In2Au is metallic, so its forbidden gap is 0 eV. Another example is Hg5In2Te8, with a forbidden gap of 0.7 eV.